For Li2PdO3, the band gap is 2.29 eV. Ga2O3 (β) is a wide-gap material whose band gap is 4.85 eV. Sr2IrO4 possesses a band gap of about 0.62 eV. Another example is Bi2GaNbO7, with a band gap of about 2.75 eV. BeAl2O4 possesses a band gap of around 9.0 eV. Np has a band gap of 0 eV. It is a metal.